For Nb2AsC, the forbidden gap is zero. AsPd5 is a metal ($E_g$ = 0 eV). Cobalt monoarsenide (CoAs) is metallic, so its forbidden gap is 0 eV. With a forbidden gap of about 1.83 eV, magnesium silicon arsenide is a semiconductor. Consider AgHgAsS3, which has a forbidden gap of 1.9 eV. Vanadium monoarsenide is a metallic conductor, and has no forbidden gap.